Cu6Sn5 (C2/c, 293 K) was studied experimentally, and its shear modulus equals 32.68 GPa.
As measured, LaNi4Al (P6/mmm) is found to have a shear modulus of 54.1 GPa.